Cu0.88Ga0.815Ge0.17S2
Band gap: 2.15 eV

YbAgGe
Band gap: 0 eV

AlGe₂
Band gap: 0 eV

Cu₆Ge₆O₂₄H₁₂
Band gap: 3.76 eV